For NiWO4, Eg = 2.97 eV.

Nd3WO6Cl3 is a wide-gap material whose band gap is 3.66 eV.

With a band gap of 2.3 eV, CuWO4 is a semiconductor.

Tc3W2 has no band gap: it is a metal.

SnWO4 (α) is a semiconductor. Its band gap is 1.7 eV.

For MoWS4, Eg = 1.4 eV.